Tl2TeBr6's band gap is approximately 2.06 eV. Tl7Sb2 is metallic, so its band gap is 0 eV. What is the band gap of Tl2Mn2O7? It is 1.6 eV. Tl4PbSe3's band gap is 0.34 eV. For tetratitanium heptoxide, E_g = 0.25 eV. How wide is the band gap in Ti0.9375V0.0625O2? It's approximately 2.91 eV. La2TiZnO6 is a wide-gap material with a band gap of 3.9 eV. What is the band gap of magnesium dititanate (MgTi2O5)? It is 3.6 eV. TiO2 (rutile) is a semiconductor. Its band gap is about 3.0 eV. Consider K2TiCu2S4, which has a band gap of 2.04 eV.